For Tl0.8In0.8Sn0.2Se2, Eg = 1.79 eV.

Tl4PbI6 is a semiconductor with a band gap of around 2.35 eV.

The band gap in Tl3AsSe3 amounts to around 1.3 eV.

TlMo6Se8 is metallic, so its band gap is 0 eV.

How wide is the band gap in Tl4PbSe3? It's 0.34 eV.

Tl2HgGeSe4 has a 1.28 eV band gap.

The conduction band of TlInGe2Se6 lies approximately 2.38 eV above its valence band.

Hg5Tl7 is a metallic conductor, and has no band gap.

TlSbS2 is known to have a band gap of 1.56 eV.

Tl2SnS3 is known to have a band gap of approximately 1.44 eV.